BaPtP
Bandgap: 0 eV

PtTi3
Bandgap: 0 eV

PtAs2
Bandgap: 0.5 eV

UPt2Sn
Bandgap: 0 eV